Ru2Zr is a metal (E_g = 0 eV). It takes 1.2 eV to lift an electron across the forbidden gap of RuSb2Te. LaRu4Sb12 has a forbidden gap of 0 eV. It is a metal. RuSb has a forbidden gap of 0 eV. It is a metal. NbRuB has no forbidden gap: it is a metal. The valence and conduction bands of RuTe2 are separated by around 0.25 eV. For BaRu4Sb12, the forbidden gap is zero. LaRuSi3 is a metal (E_g = 0 eV). LaRuSn3 has a forbidden gap of 0 eV. It is a metal. CeRu4As12 (E_g = 0.1 eV) is a narrow-gap material.